Band gap
- PrO₂: 2.0 eV
- PrOs₄As₁₂: 0 eV